## HfTe5 (Cmcm, 4.2 K): Ratio of each level's energy to that of the next lower one (both measured upward from mid-gap) among the four quasi-bound resonances seen above the Fermi level at a single Hf vacancy on the cleaved (010) surface, at 4.2 K; approximate. The vacancy was identified by matching its STM image to simulated ones; a single Te vacancy showed no such resonances
Measured results
value: 2 (dimensionless ratio)